The forbidden gap is 1.0 eV for rhodium diphosphide and 1.68 eV for TlSbP2Se6.